Strontium niobium oxynitride (SrNbO₂N) is a semiconductor. Its band gap is 1.8 eV.

The valence and conduction bands of SrSiN₂ are separated by about 4.2 eV.

Sr₂ScO₃CuS is a wide-gap material whose band gap is about 3.17 eV.

Sr₅Ta₄O₁₅ has a band gap of about 4.75 eV.

Going from strontium iron niobate (Sr₂FeNbO₆) to Sr₂CdTeO₆, the band gap rises from 2.06 eV to 3.8 eV.